Experimental results

compound & method & value [Sr fraction x] \\
\hline
CaTiO3 (I4/mcm, 295 K): Approximate Sr fraction x in Ca1-xSrxTiO3 above which the room-temperature structure is cubic rather than tetragonal I4/mcm & experiment & 0.95 \\